Another example is Eu₂CuO₄, with a forbidden gap of approximately 1.7 eV. Europium orthosilicate ($E_g$ = 2.5 eV) is a semiconductor.